Researchers measured H4C6OF2 (P212121, 200 K) and found that its unit cell is a = 4.929 Å, b = 10.175 Å, c = 10.916 Å, 10.53 Å³ per atom.